Cd0.95Be0.05Te
Bandgap: 1.64 eV

Mg3Pb3TeP2O14
Bandgap: 4.96 eV